The conduction band of Li₄GeS₄ lies 4.13 eV above its valence band.

BaHf0.331Zr0.669S3 is a semiconductor with a band gap of 1.88 eV.

Ag₂HgSnS₄'s band gap is around 1.38 eV.

The band gap is 3.09 eV in K₂BaSnS₄, against 1.58 eV in Mn₂Ga₂S₅.

For Mg(ScS₂)₂, the band gap is around 3.0 eV.